| Crystal | $E_g$ (eV) |
|---|---|
| LaF3 | 9.7 |
| BaSF | 2.7 |